Barium triselenide (BaSe₃) is characterized by a band gap of 1.6 eV.

BaCoSO is characterized by a band gap of 1.3 eV.

How wide is the band gap in barium manganese arsenide (BaMn₂As₂)? It's 0.86 eV.

BaTeO₃ (P21/m) has a 3.7 eV band gap.

The valence and conduction bands of BaHf0.331Zr0.669S3 are separated by 1.88 eV.

What is the band gap of CsBa₂Nb₃O₁₀? It is about 3.25 eV.